Hg₃AsS₄Br's forbidden gap is about 2.43 eV. For Hg₂Na, the forbidden gap is zero.